composition, source, static permittivity
"GaAs (F-43m, 300 K)", experimental, 13
"PbZrO3 (Pbam, polycrystal, 98% dense, 10 K)", experimental, 55